Gap
- LuOs3B2: 0 eV
- LuGe2: 0 eV
- LuPd3: 0 eV
- LuAu: 0 eV